Zr4Pd2O is a metal (Eg = 0 eV).

Zr2Ir is metallic, so its band gap is 0 eV.

The band gap of Zr2.86N3.52O0.48 is 1.75 eV.

With a band gap of about 1.46 eV, ZrSSe is a semiconductor.

Zr3Al2 has a band gap of 0 eV. It is a metal.

Zr2Ru3Si4 is a metallic conductor, and has no band gap.